Experiments find that SrFeO2 (P4/mmm, by neutron diffraction and Mössbauer spectroscopy, on a powder) has a Néel temperature of 473 K.
Experiments find that TmRh4B4 (P42/nmc, from heat capacity and thermal expansion) has a Néel temperature of 0.4 K.
Experiment gives NdFeAsO (P4/nmm, of the Fe moments, after a change from tetragonal to orthorhombic, from the heat capacity, on a polycrystal, for Fe) a Néel temperature of 141 K.
Experiment gives CeIn7Pt2 (I4/mmm, from the heat capacity, on a single crystal) a Néel temperature of 5.4 K.
Experiments find that Y2Ir2O7 (Fd-3m, roughly, by magnetometry, on a polycrystal) has a Néel temperature of 155 K.
Experiments find that YbBi2ClO4 (P4/mmm, by heat capacity, on a powder) has a Néel temperature of 0.25 K.
Experiments find that PtSnTb (P-62m, from magnetisation and heat capacity, on a polycrystal) has a Néel temperature of 13.5 K.
Experiment gives LaMnO3 (Pnma, roughly, by SQUID magnetometry, on a single crystal) a Néel temperature of 139.6 K.
Experiment gives CeAg2Ge2 (I4/mmm, by resistivity, heat capacity and susceptibility, on a single crystal) a Néel temperature of 4.6 K.
Experiments find that CePtZn (Pnma, by muon spin relaxation, on a polycrystal) has a Néel temperature of 1.75 K.
Experiment gives Sr2CaIrO6 (P21/c) a Néel temperature of 58 K.
Experiment gives NdCoGe3 (I4mm, of the Nd moments, by heat capacity and susceptibility, on a single crystal, for Nd) a Néel temperature of 3.7 K.
Experiment gives HoMnO3 (Pnma, roughly, of the Mn moments, from the dielectric constant, on a polycrystal, for Mn) a Néel temperature of 42 K.
Experiment gives RuP3SiO11 (R-3c, by specific heat, on a pressed powder) a Néel temperature of 1.3 K.
Experiment gives GdB4 (P4/mbm, by magnetic susceptibility, on a single crystal) a Néel temperature of 43 K.
Experiments find that SmMn2Si2 (I4/mmm, of the Mn moments, for Mn) has a Néel temperature of 398 K.
Experiments find that Mn3NiN (Pm-3m, of the Mn moments, by neutron diffraction, on a powder, for Mn) has a Néel temperature of 266 K.
Experiments find that GdAg2 (I4/mmm) has a Néel temperature of 22.7 K.
Experiment gives SmPdSn (Pnma, by magnetic susceptibility) a Néel temperature of 11 K.
Experiment gives Na4FeO4 (P-1, on a powder) a Néel temperature of 16 K.
Experiments find that ZnFe2O4 (Fd-3m, from magnetic susceptibility and heat capacity, on single crystals) has a Néel temperature of 9.9 K.
Experiment gives LuCrO3 (Pnma, by AC magnetic susceptibility, on a polycrystal) a Néel temperature of 112.6 K.
Experiment gives CeIrGe3 (I4mm, of the Ce moments, by heat capacity, on a polycrystal, for Ce) a Néel temperature of 8.5 K.
Experiments find that Fe12P7Tb2 (P-6, give or take 0.5, of the Tb moments, by magnetometry and neutron diffraction, on a powder, for Tb) has a Néel temperature of 4.5 K.